Table 3. Gap of some solids
Material	E_g (eV)
Ba2CoWO6	2.46
Li2Co(WO4)2	2.96
UCoAl	0
CeCo12B6	0
Co4La3Sn13	0
UCoGe	0
LaCoGe3	0
CoC2(SN)2	3.2
CrBr3	1.48
Bi2FeCrO6	1.5